Band gap
- CsCuCe2S6: 2.0 eV
- CsIO3: 4.2 eV